The band gap is 1.2 eV for nickel phosphorus triselenide, 4.3 eV for Te2P2O9, 0.19 eV for As0.41P0.59 and 5.6 eV for In(PO3)3.